Reported measurements

In0.9629Cd0.0371 (I4/mmm) was studied experimentally, and its unit cell equals c = 4.86 Å.